AgCdAsS3 has a wider band gap (2.2 eV) than Zn0.11Cd0.89Se (1.82 eV).

Cadmium thioaluminate (CdAl2S4) is a wide-gap material with a band gap of around 4.2 eV.

It takes 6.4 eV to lift an electron across the band gap of cadmium chloride (CdCl2).

CsAgCdS2 is a semiconductor whose band gap is 2.42 eV.

E_g(calcium monosulfide) = 4.4 eV.